Laboratory data

formula, source, unit cell
"RbFe2S3 (Cmcm, powder)", measured, "a = 9.22 Å, b = 11.243 Å, c = 5.445 Å"
DyRuAsO (P4/nmm), measured, c = 8.05 Å
"Cs2KTbCl6 (Fm-3m, powder)", measured, a = 11.129 Å
"K0.6Na0.4MgF3 (Pm-3m, 293 K)", measured, a = 3.954 Å